| Compound | $E_g$ (eV) |
|---|---|
| trizinc diphosphide (Zn3P2) | 1.5 |
| Zn0.83Cd0.17Se | 2.49 |
| Cd0.9766Zn0.0234Te | 1.51 |
| NaLiZnS2 | 3.41 |
| K2Mg0.5Zn2.5Se4 | 3.06 |
| Cu0.7Zn0.3 | 0 |